Si0.068Ge0.916Sn0.016's band gap is approximately 0.71 eV.

YNiGe₃ is metallic, so its band gap is 0 eV.

The band gap is 1.74 eV in Cu₂EuGeSe₄, against 0.9 eV in germanium phosphide.

It takes 1.0 eV to lift an electron across the band gap of barium digermanide (BaGe₂).

Ag₆Ge₁₀P₁₂ is characterized by a band gap of 0.76 eV.